The band gap is 3.6 eV for CsLaGeS4, 4.1 eV for CsCdBr3, 3.3 eV for CsSn2Br5, 2.86 eV for CsPbBr0.3Cl2.7, 2.07 eV for Cs2NaFeCl6, 0 eV for Cs2Cr3As3, 2.47 eV for CsInSn2S6, 3.5 eV for CsTi0.5W1.5O6, 2.05 eV for Cs3Bi2I6Br3 and 1.6 eV for CsGeI3.